Reported measurements

## Yb(FeGe)2 (I4/mmm): Upper limit on any magnetic ordering temperature of YbFe2Ge2 at ambient pressure: no phase transition was seen in the specific heat down to this lowest temperature measured, so the crystal stays paramagnetic, with no sign of ordered Fe moments (a limit, not a transition temperature)
Measured results
value: 350 mK